Dimagnesium cobalt pentahydride (Mg2CoH5) is known to have a gap of 2.0 eV. Cobalt(III) oxide (Co2O3) is known to have a gap of 1.8 eV. The gap of cobalt diselenide (CoSe2) is 0 eV, as it is metallic. CoIn8Y2 has a gap of 0 eV. It is a metal. Cobalt disulphide is a metal, with no gap. For Ti3Co, the gap is zero.